TlNi2S2 is metallic, so its bandgap is 0 eV. What is the bandgap of Ag2MnSnS4? It is 2.0 eV.